Some typical values of the band gap are 0 eV for CeB2Rh2C, 0 eV for B4Rh4Th, 0 eV for URhGe, 1.3 eV for BiRhO3, 0 eV for LiRh and 0 eV for RhGe4.